compound	unit cell (experimental)
KBH4 (P42/nmc)	a = 4.68 Å, c = 6.57 Å, 12.0 Å³ per atom
MgP2H12O12 (P-1, 300 K)	9.0 Å³ per atom
AlBr3 (P21/c, 293 K)	34.2 Å³ per atom
Eu(Ga0.32Al0.68)4 (I4/mmm, tetragonal BaAl4-type, 90 K)	a = 4.34 Å
Mg2Cu3Si (P63/mmc)	a = 5 Å, c = 7.87 Å
Rb2PdH4 (P42/mnm)	a = 5.83 Å, c = 8.49 Å
Bi3.79S2.76Se0.24 (R-3m)	a = 4.15 Å, c = 39.19 Å
C7H7N2O3 (P-1, 100 K)	9.1 Å³ per atom
FeAgS2 (I-42d)	a = 5.44 Å, c = 10.85 Å, 20.0 Å³ per atom
KCr3O8 (C2/m, powder)	a = 8.57 Å, b = 5.46 Å, c = 7.62 Å
NaYNiWO6 (P21, 300 K)	11.3 Å³ per atom
H12WC3S4N2 (P21/c, 293 K)	12.2 Å³ per atom